The bandgap of Bi₄BrI₃O₄ (1.78 eV) is narrower than that of PbSbO₂I (2.48 eV). It takes around 3.04 eV to lift an electron across the bandgap of Cs₂PbI₂Cl₂. BiOBr0.625I0.375 has a bandgap of 1.84 eV. Pb₅S₂I₆ is known to have a bandgap of 1.8 eV. Bi₄Br₃IO₄ exhibits a bandgap of 2.02 eV.